| Material | Band gap (eV) |
|---|---|
| BaNb2P2O11 | 3.55 |
| Ba2Ca(BO2)6 | 6.97 |
| KH3(SeO3)2 | 4.88 |
| AgIO4 | 1.69 |